The conduction band of ZnSc₂Se₄ lies 1.35 eV above its valence band.

ScP's bandgap is about 1.1 eV.

ScGa₃ is a metal, with no bandgap.

Al₂Sc is a metallic conductor, and has no bandgap.

What is the bandgap of ScAs? It has none, as it is a metal.

SrScCuS₃ (Eg = 2.24 eV) is a semiconductor.

For ScAu, the bandgap is zero.

Sc₃Rh has no bandgap: it is a metal.

CdSc₂S₄ is a semiconductor with a bandgap of around 2.3 eV.

Another example is Ba₂ScTaO₆, with a bandgap of 4.66 eV.